Experimental results

Q: What unit cell has been measured for H7C6NO3 (P21/c, 294 K)?
A: 9.38 Å³ per atom.

Task: give the experimental result for Ti1.059Al1.9248Ge0.0162 (I41/amd).
Answer: unit cell a = 3.973 Å, c = 24.308 Å